Experiment gives NbTe2 (C2/m, monoclinic distorted 1T, in the basal plane, 295 K) a resistivity of 174 μΩ cm. Experiment gives Nb3CoS6 (P6322, in the basal plane, 300 K) a resistivity of 240 μΩ cm. Experiments find that Ti2AlC (P63/mmc, 295 K) has a resistivity of 36 μΩ cm. Experiment gives Os (P63/mmc, polycrystal, 273 K) a resistivity of 8.1 μΩ cm. Experiments find that V2GeC0.5N0.5 (P63/mmc, 300 K) has a resistivity of 93 μΩ cm. Experiment gives Mn2CoGa (F-43m, polycrystal, 295 K) a resistivity of 250 μΩ cm. Experiments find that Tm2Fe3Si5 (P4/mnc, tetragonal Sc2Fe3Si5-type, in the basal plane, 300 K) has a resistivity of 233 μΩ cm. Experiments find that AuIn2 (Fm-3m, 295 K) has a resistivity of 8 μΩ cm. Experiments find that Y (P63/mmc, in the basal plane, 295 K) has a resistivity of 72 μΩ cm. Experiments find that ZrTe3 (P21/m, 300 K) has a resistivity of 200 μΩ cm. Experiment gives CrO2 (P42/mnm, nanostructure, 100 nm, along c, 300 K) a resistivity of 259 μΩ cm. Experiments find that Au (Fm-3m, polycrystal, 293 K) has a resistivity of 2.2 μΩ cm. Experiment gives Ir (Fm-3m, film, 100.6 nm, 295 K) a resistivity of 5.4 μΩ cm. Experiment gives BaGe5 (Imma, polycrystal, 300 K) a resistivity of 240 μΩ cm. Experiment gives YBi (Fm-3m, 300 K) a resistivity of 20 μΩ cm. Experiments find that EuNi2P4 (Fddd, polycrystal, 85% dense, 300 K) has a resistivity of 350 μΩ cm. Experiments find that LaCo2AsN (Cmcm, polycrystal, 295 K) has a resistivity of 510 μΩ cm. Experiment gives ZrTe3 (P21/m, 300 K) a resistivity of 100 μΩ cm. Experiment gives Tm(FeGe)2 (I4/mmm, in the basal plane, 295 K) a resistivity of 235 μΩ cm. Experiment gives CeAl3Ni2 (P6/mmm, polycrystal, 295 K) a resistivity of 50 μΩ cm. Experiment gives SrRuO3 (Pnma, film, 70 nm, orthorhombic perovskite, 280 K) a resistivity of 194 μΩ cm. Experiments find that Mo (Im-3m, film, body-centred cubic, 295 K) has a resistivity of 5.3 μΩ cm. Experiments find that EuCuAs (P63/mmc, hexagonal BeZrSi-type, in the basal plane, 300 K) has a resistivity of 900 μΩ cm. Experiment gives SrIrO3 (Pnma, polycrystal, 295 K) a resistivity of 2500 μΩ cm. Experiments find that TiO (Fm-3m, film, 20.5 nm, 295 K) has a resistivity of 300 μΩ cm. Experiment gives CrSb (P63/mmc, in the basal plane, 300 K) a resistivity of 53 μΩ cm. Experiments find that Ti4AlN3 (P63/mmc, 295 K) has a resistivity of 261 μΩ cm. Experiment gives Ir2In8Se (P42/mnm, tetragonal, in the basal plane, 300 K) a resistivity of 270 μΩ cm. Experiments find that La(CoB)2 (I4/mmm, polycrystal, 300 K) has a resistivity of 70 μΩ cm. Experiments find that GdPt3Si (P4mm, polycrystal, 295 K) has a resistivity of 67 μΩ cm. Experiments find that Ce(NiGe)2 (I4/mmm, along c, 295 K) has a resistivity of 50 μΩ cm. Experiments find that CeAuAl3 (I4mm, tetragonal BaNiSn3 type, along c, 295 K) has a resistivity of 38 μΩ cm.